- LaC2 (Fm-3m): melting point (experimental) 2630 K
- SrPb3 (P4/mmm): melting point (experimental) 950 K
- XeF4 (P21/c): melting point (experimental) 390 K
- Sc2O3 (Ia-3): melting point (experimental) 2760 K
- HgTe (F-43m): melting point (experimental) 943 K
- TiMn2 (P63/mmc): melting point (experimental) 1600 K
- SrS (Fm-3m): melting point (experimental) 2590 K
- C14H18Br2I2N2 (P-1): melting point (experimental) 383 K
- LiI (Fm-3m): melting point (experimental) 742 K
- C8H18 (P-1): melting point (experimental) 216 K
- Eu (Im-3m): melting point (experimental) 1100 K
- Hf3Si2 (P4/mbm, polycrystal): melting point (experimental) 2750 K